For LaCu2Si2, the forbidden gap is zero. The valence and conduction bands of CsHfCuS3 are separated by 1.7 eV.